Measured properties

PbF2 (Fm-3m): Approximate slope with temperature of the pressure at which fluorite (beta) PbF2 changes to the orthorhombic (alpha, Pnma) form on compression (negative means less pressure is needed when hotter) by measurement -> value -3.6 MPa/K